Some typical values of the band-gap energy are 2.34 eV for GdBi2ClO4, 0.27 eV for bismuth triselenide, 2.17 eV for LaBiFe2O6, 0.6 eV for AgBi3S5, 3.42 eV for cesium sodium bismuth chloride, 1.88 eV for Tl3Bi3(PS4)4, 2.62 eV for Bi0.6Dy0.4VO4, 0 eV for BiRu, 1.88 eV for bismuth thiobromide and 1.3 eV for bismuth sulphide (Bi2S3).